The forbidden gap in Y₄AlSiNO₈ amounts to around 4.56 eV. Zn₂NBr has a forbidden gap of approximately 3.28 eV. C₂₈H₂₀F₄N₆ exhibits a forbidden gap of 0.81 eV. BaZrN₂'s forbidden gap is 1.97 eV.